Experimental results

K3Ta4F15 (Pmn21) | experimental | unit cell a = 3.92 Å, b = 18.07 Å, c = 19.06 Å, 15.3 Å³ per atom
TlV3Se2O12 (P63, 296 K) | experimental | unit cell a = 7.12 Å, c = 11.43 Å, 14.0 Å³ per atom
Ti3Ni4 (R-3) | experimental | unit cell a = 11.24 Å, c = 5.08 Å, 13.2 Å³ per atom
ErH2 (Fm-3m) | experimental | unit cell a = 5.12 Å, 11.2 Å³ per atom
V (Im-3m, polycrystal) | experimental | unit cell a = 3.03 Å
PrPd2P2 (I4/mmm, powder) | experimental | unit cell a = 4.14 Å, c = 9.88 Å
Na5In2Te6 (Cmc21) | experimental | unit cell a = 9.02 Å, b = 15.36 Å, c = 23.57 Å, 31.4 Å³ per atom
C4H2Br3 (C2/c, 103 K) | experimental | unit cell 17.4 Å³ per atom
Cu2GeS0.6Se2.4 (Imm2) | experimental | unit cell a = 3.93 Å, b = 11.73 Å
La3Co4Sn13 (Pm-3n, 298 K) | experimental | unit cell a = 9.64 Å
EuErCuS3 (Pnma, powder) | experimental | unit cell a = 10.1 Å, b = 3.91 Å, c = 12.85 Å
CsAgUS3 (Cmcm, 153 K) | experimental | unit cell a = 4.1 Å
Sc(FeGe)6 (P6/mmm, powder, 300 K) | experimental | unit cell a = 5.05 Å, c = 8.04 Å
SrF2 (Fm-3m, powder) | experimental | unit cell a = 5.8 Å
TbPdAl (P-62m, 295 K) | experimental | unit cell a = 7.18 Å, c = 4 Å
CsLaZr6FeCl18 (P-31c) | experimental | unit cell a = 9.64 Å, c = 18.33 Å, 27.3 Å³ per atom